| Crystal | Gap (eV) |
|---|---|
| NaSbSe₂ | 1.3 |
| Ta₂PdSe₆ | 0 |
| Cu1.92Zn0.98Ge0.18Si0.85Se4 | 1.95 |
| K₄GeSe₄ | 2.46 |
| CdSe | 1.74 |
| Hg₃AsSe₄Br | 2.1 |